Gd₂CuO₄ possesses a band gap of 1.41 eV.

It takes about 4.43 eV to lift an electron across the band gap of In₂Ge₂O₇.

The band gap of KVO₃ (3.1 eV) is narrower than that of Sr0.97La0.03TiO3 (3.12 eV).

The band gap is 4.5 eV in NaAl(MoO₄)₂, against 2.82 eV in CrTaO₄.